The accepted value for the band gap of KThCuS₃ is around 2.95 eV. It takes about 1.65 eV to lift an electron across the band gap of ThSeO. K₂Cu₂ThS₄ is a semiconductor whose band gap is 2.17 eV. Thoria (ThO₂) has a 5.75 eV band gap. How wide is the band gap in ThSO? It's 2.22 eV. Ir₂Th is metallic, so its band gap is 0 eV. AlTh₂ is a metallic conductor, and has no band gap. ThNi₂Al₃ is a metal (E_g = 0 eV). For Ir₃Th, the band gap is zero. ThOs₃B₂ is a metallic conductor, and has no band gap.